Reported measurements

Experiments find that HfV2 (Fd-3m, polycrystal, 295 K) has a unit cell of a = 7.382 Å. Experiments find that Be3Fe4Si3SO12 (P-43n) has a unit cell of a = 8.218 Å, 12.07 Å³ per atom. Experiment gives NaFe0.5Ti1.5O4 (Pnma, 298 K) a unit cell of a = 9.217 Å, b = 2.966 Å, c = 10.767 Å. Experiment gives U4Mo5Si3 (P63/mmc) a unit cell of a = 5.37 Å, c = 8.582 Å. Experiments find that C9H6BrF2N (P-1, 100 K) has a unit cell of 11.83 Å³ per atom. Experiments find that Ba3SrSb2O9 (P-1, 298 K) has a unit cell of 16.27 Å³ per atom. Experiment gives FeAl2O4 (Fd-3m) a unit cell of a = 8.17 Å. Experiment gives Ra (Im-3m) a unit cell of a = 5.148 Å, 68.22 Å³ per atom. Experiment gives C2H4ON5 (P-1, 296 K) a unit cell of 9.41 Å³ per atom. Experiments find that Er2Se3O9 (P-1) has a unit cell of 14.99 Å³ per atom. Experiments find that TaAs (I41md, body-centred tetragonal) has a unit cell of a = 3.437 Å, c = 11.656 Å. Experiments find that KMoF6 (P-4c2, powder) has a unit cell of a = 5.085 Å. Experiments find that Ce2Rh2Ga (Cmce, orthorhombic La2Ni3-type, 300 K) has a unit cell of a = 5.845 Å, b = 9.573 Å, c = 7.496 Å. Experiments find that Ce2(Zn2Ge)3 (P-62m) has a unit cell of a = 7.677 Å, c = 4.116 Å. Experiments find that BaFe4O7 (P63/m) has a unit cell of a = 5.16 Å, c = 13.811 Å, 13.27 Å³ per atom. Experiments find that Nd2O3 (P-3m1, ceramic, trigonal A-type, 2 K) has a unit cell of a = 3.83 Å, c = 6 Å. Experiment gives SmMnSe2ClO6 (P-1) a unit cell of 15.77 Å³ per atom. Experiments find that YNi2Si2 (I4/mmm, powder) has a unit cell of a = 3.955 Å, c = 9.568 Å. Experiment gives BaZnGa (I4/mmm, tetragonal tI36, 293 K) a unit cell of a = 6.365 Å, c = 25.593 Å. Experiment gives ZnSb2O6 (P42/mnm) a unit cell of a = 4.66 Å, c = 9.24 Å, 11.15 Å³ per atom. Experiment gives VBiO4 (C2/c, 4 K) a unit cell of 12.93 Å³ per atom. Experiments find that PbBi2Te4 (R-3m, powder) has a unit cell of a = 4.44 Å. Experiment gives UAu2 (P-3m1) a unit cell of a = 4.756 Å, c = 3.109 Å, 20.30 Å³ per atom. Experiment gives Sr2FeTaO6 (P21/c) a unit cell of a = 5.62 Å. Experiments find that TiO2 (C2/m) has a unit cell of a = 12.197 Å, b = 3.754 Å, c = 6.535 Å. Experiment gives VGaRu2 (Fm-3m) a unit cell of a = 5.994 Å. Experiment gives RhSi (P213) a unit cell of a = 4.675 Å. Experiments find that Mg2TiO4 (Fd-3m) has a unit cell of a = 8.442 Å. Experiment gives TbCo2Si2 (I4/mmm) a unit cell of a = 3.896 Å, c = 9.766 Å, 14.82 Å³ per atom. Experiment gives LaH2 (Fm-3m) a unit cell of a = 5.658 Å, 15.09 Å³ per atom. Experiment gives CsBrO3 (R3m, powder, 298 K) a unit cell of a = 6.506 Å, c = 8.23 Å. Experiments find that C20H13Br2P (P-1, 170 K) has a unit cell of 11.92 Å³ per atom.